compound & method & value [Mg fraction x in Ni(1-x)Mg(x)O] \\
\hline
MgO (Fm-3m): Mg fraction above which frustrated antiferromagnetism in rock-salt Ni(1-x)Mg(x)O gives way to a cluster spin glass (Ni fraction below 0.4), which extends to x = 0.75 & experiment & 0.6 \\
MgO (Fm-3m): Largest Mg fraction at which rock-salt Ni(1-x)Mg(x)O is still a homogeneous antiferromagnet (Ni fraction 0.63 or more); with more Mg, up to x = 0.6, the antiferromagnetism is frustrated & experiment & 0.37 \\